YB6 (Pm-3m, polycrystal, 295 K) | measured | resistivity 40.5 μΩ cm
ZrC (Fm-3m, 295 K) | measured | resistivity 43 μΩ cm
Cr3C2 (Pnma, 295 K) | measured | resistivity 75 μΩ cm
LaNiAsO (P4/nmm, 300 K) | measured | resistivity 3500 μΩ cm
Dy(FeGe)2 (I4/mmm, in the basal plane, 295 K) | measured | resistivity 190 μΩ cm
In (I4/mmm, polycrystal, 273 K) | measured | resistivity 8 μΩ cm
Ti3Al (P63/mmc, 295 K) | measured | resistivity 118 μΩ cm
Mn3PtN (Pm-3m, film, 5 nm, 295 K) | measured | resistivity 109 μΩ cm
YIn3 (Pm-3m, 295 K) | measured | resistivity 8 μΩ cm
CaFeAsF (P4/nmm, in the basal plane, 295 K) | measured | resistivity 1900 μΩ cm
Ca(FeAs)2 (I4/mmm, in the basal plane, 295 K) | measured | resistivity 232 μΩ cm
CeRhIn5 (P4/mmm, in the basal plane, 300 K) | measured | resistivity 23.08 μΩ cm